| Crystal | $E_g$ (eV) |
|---|---|
| Ga2Se1.2Te1.8 | 1.3 |
| Ga₂Se₃ (sphalerite) | 1.98 |
| BaCu₃GaS₄ | 2.2 |
| GaLa₃ | 0 |
| In0.821Ga0.179As | 0.54 |
| Ga₂S₃ | 2.84 |
| AgGaTe₂ | 1.32 |
| Ga0.995B0.005Se | 1.96 |
| GaZr₂ | 0 |
| AgGa0.5In0.5Se2 | 1.4 |